Another example is Sm₄Se₃O₄, with a band gap of 1.9 eV. SmHfO₂N is known to have a band gap of around 2.85 eV. Sm₂Mn₃Sb₄S₁₂ is known to have a band gap of 1.5 eV. For Sm₂Te₃, $E_g$ = 0.7 eV. SmNbO₄ is a wide-gap material with a band gap of 4.95 eV. The conduction band of SmTe lies 0.63 eV above its valence band. CaSi₂ is a metal, with no band gap. The band gap of Ir₄Lu₅Si₁₀ is 0 eV, as it is metallic. The band gap of LaSi₅ is 0 eV, as it is metallic. What is the band gap of ScPdSi? It has none, as it is a metal.